The forbidden gap in Cs₂Sn₂IBr₅ amounts to around 1.71 eV. The conduction band of CsGaSe₃ lies 2.17 eV above its valence band. The forbidden gap of Cs₃BAs₂ is 1.8 eV. Another example is CsIO₃, with a forbidden gap of around 4.2 eV.